According to lab measurements, C9H9Br2CuN2 (C2/m, 293 K) has a unit cell of 11.66 Å³ per atom.
In the laboratory, YSiAu (P63mc) shows a unit cell of a = 4.288 Å, c = 7.546 Å, 20.03 Å³ per atom.
In the laboratory, Fe (Im-3m, 298 K) shows a unit cell of a = 2.865 Å, 11.76 Å³ per atom.
According to lab measurements, Sb2Se3 (Pnma) has a unit cell of a = 11.68 Å, b = 3.98 Å, c = 11.58 Å, 26.92 Å³ per atom.
In the laboratory, FeCu (Fm-3m) shows a unit cell of a = 3.636 Å.
In the laboratory, BaH10C6S4O2 (P21/c, 293 K) shows a unit cell of 13.04 Å³ per atom.
In the laboratory, YbAl2Pd5 (I4/mmm, polycrystal) shows a unit cell of a = 4.087 Å, c = 14.592 Å.
According to lab measurements, C6H3O6N5 (Pca21, 90 K) has a unit cell of a = 13.323 Å, b = 7 Å, c = 9.347 Å, 10.90 Å³ per atom.
In the laboratory, Sn0.9Sb0.1O2 (P42/mnm, doped, cassiterite (rutile)) shows a unit cell of a = 4.761 Å, c = 3.194 Å.
According to lab measurements, TaC (Fm-3m) has a unit cell of a = 4.445 Å.
According to lab measurements, GdNbO4 (C2/c) has a unit cell of c = 5.11 Å.
In the laboratory, LiMnPO4 (Pnma, powder, olivine) shows a unit cell of a = 10.456 Å.
In the laboratory, Ti3SiC2 (P63/mmc, powder) shows a unit cell of c = 17.651 Å.
According to lab measurements, ZnH12C3S2N2O6 (Pbcm, 296 K) has a unit cell of a = 8.633 Å, b = 7.692 Å, c = 16.507 Å, 10.54 Å³ per atom.
According to lab measurements, Ba5Al5Pb (P-6m2) has a unit cell of a = 6.069 Å, c = 11.12 Å.
In the laboratory, KNaNbOF5 (Pna21, 153 K) shows a unit cell of a = 11.865 Å, b = 5.883 Å, c = 8.126 Å, 15.75 Å³ per atom.